YCuOSe
Band gap: 2.58 eV

CsZnYSe3
Band gap: 2.41 eV

Tl2Ge2Se5
Band gap: 2.0 eV

Gd2SeO2
Band gap: 3.6 eV